Experimental results

[lab-measured] In5Bi3 (I4/mcm, powder): Pressure at which tetragonal I4/mcm In5Bi3, annealed for 4 h at 423 K, was seen to decompose into two body-centred tetragonal (I4/mmm) phases about 10 at.% apart in composition; In5Bi3 is recovered on decompression (the pressure of the anneal, not a measured threshold): value = 15 GPa
[lab-measured] LaBi (Fm-3m, powder): Bulk modulus of the high-pressure tetragonal P4/mmm (distorted CsCl-type) phase of LaBi at a reference pressure of 16.6 GPa, not zero pressure (±5 GPa, B' = 5.8); the rock-salt phase has 52 GPa at zero pressure in the same study: value = 97 GPa
[lab-measured] P (Cmce, orthorhombic black phosphorus (A17), 2 K): semiconductor to semimetal transition (gap closure), lower end of the estimated range 1.2-1.4 GPa: value = 1.2 GPa
[lab-measured] PbO2 (P42/mnm): Pressure above which compressed rutile-type PbO2 (by then slightly distorted to the CaCl2 type, from about 4 GPa) transforms to the cubic modified-fluorite phase (Pa-3, fcc lead with 6+2 oxygen coordination, not ideal Fm-3m fluorite): value = 7 GPa
[lab-measured] PbTe (Fm-3m, rocksalt, 30 K): rocksalt to high-pressure structure at low temperature: value = 4.5 GPa
[lab-measured] MoO3 (Pnma, powder): Pressure above which Pnma alpha-MoO3 is seen to transform to the P21/m phase MoO3-II on compression at room temperature; the two phases coexist from about 10 to 15 GPa, and the alpha phase returns on release: value = 9.9 GPa
[lab-measured] AlSb (F-43m, powder): Equilibrium pressure (+/- 2 GPa) of the first-order transition from zinc blende AlSb to its first high-pressure phase, estimated from the transitions on loading and unloading. The authors indexed that phase as beta-Sn; later angle-dispersive diffraction identified it as Cmcm: value = 5.3 GPa
[lab-measured] GaAgTe2 (I-42d, powder): Bulk modulus of chalcopyrite AgGaTe2 from the fall of its cell volume under hydrostatic pressure, below the transition near 4 GPa (second-order Birch-Murnaghan fit, B' fixed at 4): value = 41.21 GPa
[lab-measured] MgF2 (P42/mnm, 300 K): Pressure at which rutile-type MgF2 transforms to the orthorhombic CaCl2-type phase on compression at 300 K, from the appearance of the soft Ag Raman mode: value = 9.9 GPa
[lab-measured] GeTe (R3m, powder): Pressure at which rhombohedral GeTe transforms to the NaCl-type phase on hydrostatic compression at room temperature, with no detectable volume jump: value = 3 GPa
[lab-measured] Bi (R-3m, powder): Pressure at which Bi turns bcc (Bi-V) on static compression of a powder in neon; the transition is from the intermediate host-guest phase Bi-III, not directly from R-3m: value = 9.04 GPa
[lab-measured] AlAs (F-43m): Equilibrium pressure of the first-order transition of AlAs from zinc blende to the NiAs structure under compression (±5 GPa; reversible, with large hysteresis): value = 7 GPa